E_g(PbSnS3) = 1.05 eV. Take the band gap of GePb4Se5 to be 0.35 eV. For strontium orthoplumbate (Sr2PbO4), E_g = 1.75 eV. How wide is the band gap in Pb5Sb4S11? It's approximately 1.32 eV. Pb0.91Ge0.09Se exhibits a band gap of 0.28 eV. The valence and conduction bands of KPbBiSe3 are separated by 0.58 eV.